| Compound | Eg (eV) |
|---|---|
| PbO2 | 1.7 |
| Pb7Bi4Se13 | 0.29 |
| PbS | 0.41 |
| PbGa2GeS6 | 2.37 |
| CsPbBr0.3Cl2.7 | 2.86 |
| Sb2PbO6 | 3.54 |